| compound | value [mol% Al2O3], lab-measured |
|---|---|
| Ti2O3 (R-3c, 1873 K): Solubility limit of Al2O3 in Ti2O3 (equal to the percentage of Ti atoms replaced by Al), in equilibrium with Al2O3-rich corundum at 1600 degC and an oxygen pressure of order 1e-16 atm | 5.07 |